For Na₈Pb₂(Ge₂S₆)₂, the band gap is around 2.43 eV. How wide is the band gap in PbSe0.5Te0.5? It's around 0.3 eV. Pb0.9Cd0.1I2 (Eg = 2.4 eV) is a semiconductor. Consider lead(II) selenate (PbSeO₄), which has a band gap of 4.3 eV. Lead hexaferrite has a 2.3 eV band gap. How wide is the band gap in CsPbBr1.5Cl1.5? It's around 2.72 eV. PbSb₂S₄ is a semiconductor with a band gap of around 1.13 eV. Lead hafnate possesses a band gap of 3.4 eV. The band gap in Cu₂PbGeS₄ amounts to 1.55 eV. Consider RbPb₂Nb₃O₁₀, which has a band gap of 2.6 eV.